Ba₃Si₆O₁₂N₂ exhibits a bandgap of around 5.25 eV.

The valence and conduction bands of Ca₅As₂(NH)₂ are separated by 2.01 eV.

The bandgap of Sr3.00N0.97O0.050Bi1.060 (0.89 eV) is narrower than that of CaNbO₂N (2.0 eV).